The band gap is 1.4 eV for palladium phosphide sulfide and 1.23 eV for TlBiP2Se6.